SmHfO2N is a semiconductor whose band gap is around 2.85 eV.

LaN5Si3 is known to have a band gap of approximately 4.5 eV.

The conduction band of Li0.02Mg0.99Zr0.99N2 lies 2.0 eV above its valence band.

SrNbO2N is a semiconductor with a band gap of about 1.8 eV.

C30H38N2O2S2 has a wider band gap (2.52 eV) than InN (0.7 eV).